The bandgap is 4.03 eV for lithium ditungstate (Li2W2O7), 3.8 eV for RbWTaO6, 4.3 eV for KY(WO4)2 and 3.5 eV for CsTi0.5W1.5O6.